B4NdRh4 is a metal, with no gap.

Take the gap of Li2Nd2Ti3O10 to be about 3.65 eV.